Table 6. Band gap of some solids
Material	Eg (eV)
RuS1.90	1.25
BaCu2S2	2.3
K6Sb12O18(SbS3)2	2.25
Tl2SiS3	2.6
TlBiP2S6	1.81
Ho3GaS6	3.03
barium monosulfide	3.8
SnP2S6	2.3
Tl4Sn5S12	1.51
CuPb13Sb7S24	1.44